Band gap
- BaAl2S4: 4.1 eV
- AgAlTe2: 2.27 eV
- ZrAl: 0 eV
- Cu2MnAl: 0 eV
- FeGa2.634Al0.366: 0.4 eV
- AgAlGeSe4: 2.02 eV